Si (Fd-3m, longitudinal): Hole mass along the stress axis in the light-hole-like split valence band (the top band under compression), in the limit of large uniaxial stress along <111> by measurement -> value 0.135 m_e
WS2 (P63/mmc, film, 2 layers, 100 K): In-plane hole effective mass at the valence band edge (upper WSe2-like band at K) of one WS2 monolayer stacked on one WSe2 monolayer (a single twisted two-layer sheet, not a periodic superlattice) by measurement -> value 0.47 m_e